OsSi exhibits a forbidden gap of 0.34 eV. Na8Si46 has a forbidden gap of 0 eV. It is a metal. Cu2PbSiS4's forbidden gap is 1.69 eV. Ba3SiSe5 possesses a forbidden gap of about 2.58 eV. Be2SiO4 possesses a forbidden gap of 8.5 eV. Pr5Si3 is a metallic conductor, and has no forbidden gap. For Ag2In2SiSe6, the forbidden gap is 1.68 eV. GdPt3Si has no forbidden gap: it is a metal. CeCo2Si2 has no forbidden gap: it is a metal. LaRh3Si2 has a forbidden gap of 0 eV. It is a metal.